For MgAlB₄, the band gap is zero.

CuAl is a metal (E_g = 0 eV).

The valence and conduction bands of Li₅AlSe₄ are separated by 3.65 eV.

E_g(CuAlBrCl₃) = 4.39 eV.